Forbidden gap
- zirconium monosilicide (ZrSi): 0 eV
- barium zirconium oxide: 5.3 eV
- ZrMo2: 0 eV
- zirconium silicate (ZrSiO4): 6.5 eV
- Ti0.95Zr0.05O2: 2.81 eV
- zirconium disulfide (ZrS2): 1.68 eV
- NiZr2: 0 eV
- RhZr: 0 eV
- Rb2ZrCl4Br2: 3.78 eV
- zirconium titanate: 3.65 eV